{"formula": "TaB2 (P6/mmm)", "source": "experimental", "unit cell": "a = 3.098 Å, c = 3.227 Å"}
{"formula": "H4C5NClO2 (P21/c, 90 K)", "source": "experimental", "unit cell": "11.13 Å³ per atom"}
{"formula": "Rb2SnAs2 (Ibam)", "source": "experimental", "unit cell": "a = 7.454 Å, b = 13.974 Å, c = 6.942 Å, 36.15 Å³ per atom"}
{"formula": "EuBS3O12 (C2/c, 300 K)", "source": "experimental", "unit cell": "12.65 Å³ per atom"}
{"formula": "H7C6NO2 (P21/c, 298 K)", "source": "experimental", "unit cell": "9.35 Å³ per atom"}
{"formula": "NaNdP4O12 (P21/c)", "source": "experimental", "unit cell": "12.98 Å³ per atom"}
{"formula": "C5N4 (R3c)", "source": "experimental", "unit cell": "a = 9.062 Å, c = 11.625 Å"}
{"formula": "Ti0.74Mg0.26N (Fm-3m, film)", "source": "experimental", "unit cell": "a = 4.247 Å"}
{"formula": "KReO4 (I41/a, powder)", "source": "experimental", "unit cell": "a = 5.674 Å, c = 12.696 Å"}
{"formula": "Cs2Ga2Se5 (C2/c, powder, 293 K)", "source": "experimental", "unit cell": "b = 7.411 Å"}
{"formula": "Y5GaCo5 (Cmcm)", "source": "experimental", "unit cell": "a = 4.123 Å, b = 10.289 Å, c = 20.539 Å"}
{"formula": "N4H22CuC6O8 (P-1, 180 K)", "source": "experimental", "unit cell": "7.93 Å³ per atom"}
{"formula": "SrH6C4O7 (P21, 298 K)", "source": "experimental", "unit cell": "10.15 Å³ per atom"}
{"formula": "TbFe6Ge6 (Cmcm)", "source": "experimental", "unit cell": "a = 8.131 Å, b = 17.699 Å, c = 5.126 Å, 14.19 Å³ per atom"}
{"formula": "CoH12SO10 (C2/c)", "source": "experimental", "unit cell": "9.01 Å³ per atom"}
{"formula": "Ca0.896Fe0.104O (Fm-3m)", "source": "experimental", "unit cell": "a = 4.774 Å"}